[lab-measured] Lu(FeO2)2 (R-3m, along c, 4 K): Net saturation moment per LuFe2O4 formula unit (two Fe) in the ferrimagnetic state, with Fe spins two up to one down, measured along the easy c axis at 4 K (approximate): value = 2.8 muB per formula unit